Table 3. Gap of some solids
Material	Eg (eV)
CrAg(PS₃)₂	1.32
RbPbPSe₄	2.07